Y₂Mo₄O₁₅ is a wide-gap material. Its band gap is 3.5 eV.

For Ge₂Y, the band gap is zero.